| Compound | $E_g$ (eV) |
|---|---|
| bismuth titanate niobate (Bi₃TiNbO₉) | 3.1 |
| BiAgOS | 1.5 |